What is the forbidden gap of MgSn(OH)₆? It is approximately 4.09 eV. CsSnBr₂Cl and KInSn₂S₆ have forbidden gaps of 2.1 and 2.17 eV, respectively. Consider Cu₂CdSnSe₄, which has a forbidden gap of about 0.94 eV.